The band gap is 3.6 eV for Sr₂CaWO₆, 9.3 eV for xenon (Xe), 0 eV for yttrium, 0 eV for Pt₃Y₇, 0 eV for Y₂Ni₇ and 0 eV for Ge₁₀Ir₄Y₅.